| Compound | E_g (eV) |
|---|---|
| Sc2S3 | 2.8 |
| Pb5Sb8S17 | 1.5 |
| SnS0.8Se1.2 | 1.53 |
| BiSBr | 1.88 |
| Tl2Ge2S5 | 2.6 |
| PrSF | 2.6 |
| Hg3AsS4Cl | 2.41 |
| SrTmCuS3 | 2.57 |
| RbCuTeS3 | 1.95 |
| (K3I)SmB12(GaS4)3 | 2.35 |